| Crystal | E_g (eV) |
|---|---|
| Mg₂PN₃ | 5.0 |
| Mg₂GeSe₄ | 2.02 |
| BaMg₃SiN₄ | 4.0 |
| LiLaMgWO₆ | 3.7 |